Laboratory data

[measured] K (Im-3m, 293 K): Resistivity of solid K at 293 K under a quasi-hydrostatic pressure of 2.94 GPa (uniform compression, not biaxial strain), down from 7.205e-8 Ohm m at zero pressure; this is the lowest tabulated point, and the resistivity rises again at higher pressure: value = 1.129 1e-8 Ohm m
[measured] Rb (Im-3m, 303 K): Resistivity of solid bcc Rb at 303 K at its minimum against hydrostatic pressure, near 1.8 GPa (uniform compression, not biaxial strain); it falls to this from 13.28e-8 Ohm m at zero pressure and rises on further compression: value = 3.66 1e-8 Ohm m
[measured] K (Im-3m, 273 K): Electrical resistivity of solid potassium at 273 K under a hydrostatic pressure of 0.49 GPa, down from 6.453e-8 Ohm m at zero pressure: value = 3.133 1e-8 Ohm m